Experimental results

TiAl (P4/mmm, polycrystal): Share of the Cr atoms that sit on Ti sites (the other 69% sit on Al sites) in gamma-TiAl holding 2.66 at.% Cr, 49.6 at.% Ti and 47.8 at.% Al, annealed at 1473 K; uncertainty 1.1 percentage points | measured | value 30.995 %
NaFeAs (P4/nmm, powder, 298 K): Approximate contraction of the unit-cell volume when 20% of the Fe in NaFeAs is replaced by Co, relative to undoped NaFeAs (positive means the cell shrinks) | measured | value 1 %